Cs2Nb4O11 has a 3.7 eV band gap.

$E_g$(LaBiFe2O6) = 2.17 eV.